Table 4. Bandgap of some solids
Material	E_g (eV)
KGaGeSe4	2.32
KSb	0.9
KC3	0
K2Au2SnS4	2.78
K7TaAs4	1.8
KPAuSe3	1.93
potassium iodate	4.02
KHgSbSe3	1.85
potassium trivanadate	1.91
KAgPSe3	2.39